UO₂
Band gap: 2.1 eV

UIn₃
Band gap: 0 eV

UAs₂
Band gap: 0 eV

FeVO₄
Band gap: 2.1 eV

Lu0.5Pr0.5VO4
Band gap: 3.21 eV

VNi₂Al
Band gap: 0 eV